Bandgap
- GeS0.39Se0.61: 1.33 eV
- CuIn3Se5: 1.21 eV
- SnS1.4Se0.6: 1.65 eV
- ZrSe3: 1.1 eV
- Se (hexagonal): 1.8 eV
- Y4O4Se2.83: 1.28 eV
- NdMo6Se8: 0 eV
- Sr2GaO3CuSe: 1.86 eV
- CdSe: 1.74 eV
- Sb2Se1.5Te1.5: 0.09 eV